The band gap of In4SnSe4 is 1.6 eV. The accepted value for the band gap of InCuSeS is approximately 1.2 eV.